Experimental results

By experiment, one obtains for C4H6O7N4 (P-1, 100 K) a unit cell of 9.6 Å³ per atom.